Values from experiment

compound, source, unit cell
"RbTbP4O12 (P21/c, 298 K)", measured, 13.44 Å³ per atom
Gd0.8Y0.2Ni3 (R-3m), measured, "a = 4.996 Å, c = 24.56 Å"
"C3H6O5N6 (P21/c, 173 K)", measured, 9.64 Å³ per atom
InH11S2O13 (P21/c), measured, 9.52 Å³ per atom
"LaRh3C (Pm-3m, powder, cubic perovskite)", measured, a = 4.22 Å
NbC0.66N0.33 (Fm-3m), measured, a = 4.455 Å
"BaCd2P2 (P-3m1, powder)", measured, c = 7.557 Å
"BaGe3 (I4/mmm, powder, 293 K)", measured, "a = 7.826 Å, c = 12.795 Å"
"LaMnAsO (P4/nmm, powder, ZrCuSiAs type tetragonal, 20 K)", measured, "a = 4.111 Å, c = 9.026 Å"
"Ba3Ta2CdO9 (P-3m1, powder)", measured, "a = 5.871 Å, c = 7.242 Å"
Sr2Ti6O13 (C2/m), measured, 12.38 Å³ per atom
"Y(Fe2Ge)2 (Pnnm, polycrystal, 1.5 K)", measured, b = 7.388 Å
Pd34Se11 (P21/c), measured, 15.54 Å³ per atom
"YPdBi (F-43m, half-Heusler (MgAgAs type))", measured, a = 6.63 Å
V15Nb (Im-3m), measured, a = 3.051 Å
YbNiSb (F-43m), measured, "a = 6.238 Å, 20.23 Å³ per atom"